Reported measurements

composition & method & formation enthalpy [kJ/mol] \\
\hline
Al3Zr (I4/mmm, D023 tetragonal (tI16), 298 K) & experiment & -206.4 \\
ScNi (Pm-3m, give or take 0.024, by direct synthesis calorimetry) & experiment & -89.3 \\
CsI (Pm-3m, 298 K) & experiment & -351 \\
NdBr3 (Cmcm, powder, 298.15 K) & experiment & -873.4 \\
GaRh (Pm-3m, powder) & experiment & -146.4 \\
Ag9TlTe5 (R-3c, 298 K) & experiment & -207 \\
NaS2 (I-42d, powder, 298.15 K) & experiment & -210 \\
LaCl3 (P63/m, 298 K) & experiment & -1070 \\